Fe1.4Ga0.6O3
Bandgap: 2.46 eV

Fe2Ge2La
Bandgap: 0 eV

UFe2Si2
Bandgap: 0 eV

iron thiosilicate (Fe2SiS4)
Bandgap: 1.54 eV